Table 8. Band gap of some solids
Material	$E_g$ (eV)
tantalum trisulphide (TaS₃)	0.14
Cu₃TbS₃	1.62
TbCo₉Si₄	0
SrTb₂S₄	2.88